Table 5. Forbidden gap of some solids
Material	Eg (eV)
NbO2	0.88
Cu3NbS3.4Se0.6	2.44